Measured properties

CuAl0.95Cr0.05O2 (R-3m, 295 K) was studied experimentally, and its unit cell equals a = 2.864 Å, c = 16.95 Å.

SrPo (Fm-3m) was studied experimentally, and its unit cell equals a = 6.796 Å, 39.23 Å³ per atom.